How wide is the band gap in Cs2TiAg2S4? It's 2.44 eV. Ti2Co is a metallic conductor, and has no band gap.